The band gap in Cu3ScS3 amounts to 1.86 eV.

Another example is Cs2Ga2S5, with a band gap of about 2.91 eV.

Tl3VS4 exhibits a band gap of 1.8 eV.

What is the band gap of MnPS3? It is around 3.0 eV.

For In2FeS4, Eg = 1.38 eV.

With a band gap of 0.78 eV, TlTaS3 is a semiconductor.